For YbFe4Sb12, the energy gap is zero.

The energy gap in Sr3Fe2Cl2O5 amounts to 2.2 eV.

FeGa2.466Al0.534 is a narrow-gap material whose energy gap is 0.35 eV.

E_g(Sr2FeGe2S6O) = 2.24 eV.